Strontium metaplumbate is known to have a band gap of 1.76 eV. For PbS0.5Se0.5, the band gap is approximately 0.33 eV. For TlPb2Br0.5I4.5, $E_g$ = 2.39 eV. Lead(II) iodide is characterized by a band gap of 2.32 eV. La₃Rh₄Pb₁₃ has no band gap: it is a metal. NbPbS₃ has no band gap: it is a metal. Rb₄Pb(PSe₄)₂'s band gap is about 2.22 eV. PbGeS₃ is known to have a band gap of approximately 2.57 eV. The accepted value for the band gap of V₂PbO₆ is about 2.6 eV. PbO (tetragonal) ($E_g$ = 1.9 eV) is a semiconductor.